Reported measurements

As measured, RbCdCl3 (Pnma) is found to have a unit cell of a = 8.949 Å, b = 4.026 Å, c = 14.93 Å, 26.90 Å³ per atom.
RbLiO (Pnma) was studied experimentally, and its unit cell equals a = 6.568 Å, b = 3.518 Å, c = 8.888 Å, 17.11 Å³ per atom.
As measured, Mn3HgN (Pm-3m, 295 K) is found to have a unit cell of a = 4.072 Å.
As measured, MnSnPt (F-43m) is found to have a unit cell of a = 6.263 Å, 20.47 Å³ per atom.
As measured, PrInAu2 (Fm-3m) is found to have a unit cell of a = 7.055 Å, 21.95 Å³ per atom.
As measured, Na3NpH2O6 (Fdd2, 100 K) is found to have a unit cell of a = 5.953 Å, b = 20.079 Å, c = 10.206 Å, 12.71 Å³ per atom.
As measured, Li2Ge4O9 (Pca21, 298 K) is found to have a unit cell of a = 15.817 Å, b = 4.628 Å, c = 9.312 Å, 11.36 Å³ per atom.
GdCo2Si2 (I4/mmm, tetragonal ThCr2Si2 type) was studied experimentally, and its unit cell equals a = 3.911 Å, c = 9.803 Å.